formula	value (experimental) [A]
Mg (P63/mmc, powder, 300 K): Lattice constant a of hcp Mg under a pressure of 4.53 GPa at 300 K (about 3.20 A at zero pressure)	3.094